LiBi4Nb3O14 has a 3.0 eV band gap.

Li2CdGeSe4 is known to have a band gap of around 2.5 eV.

The band gap is 10.3 eV in YLF (LiYF4), against 3.2 eV in Li5GaSe4.

How wide is the band gap in Li3Ge3Se6? It's 2.08 eV.

For Li0.5Ag0.5GaSe2, the band gap is 2.2 eV.

Li2PbGeS4 exhibits a band gap of 2.41 eV.

The valence and conduction bands of lithium gallium telluride are separated by 2.31 eV.

For Li3Sb (hexagonal), the band gap is 1.0 eV.

Lithium selenogallate exhibits a band gap of about 3.57 eV.